Some typical values of the band gap are 0 eV for Y3Pd, 0.7 eV for palladium disulfide (PdS2), 0 eV for Pm, 3.8 eV for dipraseodymium trioxide, 1.99 eV for PrFeO3 and 4.74 eV for praseodymium scandium oxide.